Values from experiment

composition & method & value [K] \\
\hline
Lu2MnS4 (Fd-3m): Curie-Weiss temperature of the paramagnetic susceptibility (negative means net antiferromagnetic coupling of the Mn spins; not an ordering temperature) & experiment & -15 \\
Nd (P63/mmc): Néel temperature (onset of antiferromagnetic order, mainly on the hexagonal sites) of pure dhcp Nd with no La, the reference point of a Nd-La series in which it falls nearly linearly with La content & experiment & 19 \\
NiPS3 (C2/m): Néel temperature (in-plane zigzag antiferromagnetic order) of a thick, bulk-like NiPS3 flake, the reference for few-layer sheets & experiment & 157 \\
EuO (Fm-3m): Ferromagnetic Curie temperature of Eu1-xBaxO with x = 0.048 of the Eu replaced by Ba (pure EuO: 69 K) & experiment & 61.3 \\
Mn2AlB2 (Cmmm): Neel temperature (antiferromagnetic order) with 13% of the Mn in Mn2AlB2 replaced by Fe, up from 315 K undoped & experiment & 340 \\
NiAs (Cmc21): Temperature of the anomaly in the weak (001) neutron reflection of NiAs, which weakens on heating and is constant above it, identified with the transition from the low-temperature orthorhombic superstructure (reported as Cmc21, though this reflection suggests a lower symmetry) to the hexagonal NiAs type (P63/mmc) & experiment & 330 \\
NiPS3 (C2/m, nanostructure, 13 layers): Approximate Néel temperature (zigzag antiferromagnetic order) of a NiPS3 sheet of about 13 layers; close to the bulk value of about 155 K & experiment & 150 \\
BaTiO3 (Amm2, powder): Temperature of the ferroelectric orthorhombic (Amm2) to ferroelectric tetragonal transition of BaTiO3 with 32% of Ba replaced by Sr; it falls as Sr is added & experiment & 229 \\
MgB2 (P6/mmm): Lowering of the superconducting transition temperature of MgB2 when 3% of the Mg is replaced by Ni (positive means lower than undoped), as quoted from Li et al. 2010 & experiment & 2.9 \\
Ca(CoAs)2 (I4/mmm): Approximate spin-glass blocking temperature with 16% of the Co replaced by Ni (the Ni-free crystal is an A-type antiferromagnet with no glassy state) & experiment & 3.5 \\
Fe3B (Pnma): Curie temperature (ferromagnetic order) of orthorhombic cementite-type Co3B, the x = 1 end member of (Fe1-xCox)3B in which all the Fe is replaced by Co & experiment & 750 \\
ZrB2 (P6/mmm, polycrystal): Superconducting transition temperature with a nominal 5% of the Zr replaced by V (Zr0.95V0.05B2, at the solubility limit); undoped ZrB2 does not superconduct & experiment & 8.2 \\